E_g(Cu2CdGeS3.2Se0.8) = 1.88 eV. For Cu2CdGeS1.6Se2.4, E_g = 1.61 eV. What is the band gap of Cu₃Al₂? It has none, as it is a metal. The band gap of Cu₂Lu is 0 eV, as it is metallic. Na0.75Cu0.25In5S8 is a semiconductor with a band gap of about 1.85 eV. It takes approximately 1.5 eV to lift an electron across the band gap of copper tantalum nitride (CuTaN₂). LiVCuO₄ has a band gap of about 2.15 eV. Consider CuBS₂, which has a band gap of 3.61 eV. Cu₃Sn has no band gap: it is a metal. For copper antimony disulphide, E_g = 1.5 eV.